Cu₃AsSe₄ (I-42m) exhibits a band gap of 0.88 eV.

NaSnAsS₄ (E_g = 2.17 eV) is a semiconductor.

What is the band gap of KHgAs? It is about 0.14 eV.

KFe₂As₂ has no band gap: it is a metal.